Some typical values of the band gap are 0.06 eV for FeSi, 2.38 eV for Ce₄Si₃S₁₂, 1.0 eV for Ag₆HgSiSe₆, 3.71 eV for LiLaSiS₄, 2.3 eV for Os₂Si₃ and 0 eV for NbRuSi.